Zr2SeC is metallic, so its band gap is 0 eV.

Bi2Te2Se possesses a band gap of 0.3 eV.

For K0.8Fe1.6Se2, E_g = 0.5 eV.

E_g(Na4SnSe4) = 2.17 eV.

The band gap in Pb2Se2O7 amounts to around 3.49 eV.

Al0.28In1.72Se3's band gap is around 2.0 eV.

LaS0.513Se0.487F exhibits a band gap of 2.35 eV.

Li3Ge3Se6 exhibits a band gap of approximately 2.08 eV.

Another example is InSe, with a band gap of about 1.25 eV.

For Pb2P2Se6, E_g = 1.88 eV.